Table 8. Energy gap of some solids
Material	$E_g$ (eV)
PtGa2	0
Al2Pt	0
PtFe	0
EuPt4Ge12	0
cesium platinum iodide (Cs2PtI6)	1.3
Ge12Pt4Th	0
PtSn	0
UPt2Si2	0
PtTe	0
cesium hexachloroplatinate	2.16